Forbidden gap
- Bi2ClIO2: 1.86 eV
- Ge3Bi2Te6: 0.24 eV
- BiO2: 2.0 eV
- Cs4Cd(BiCl6)2: 3.2 eV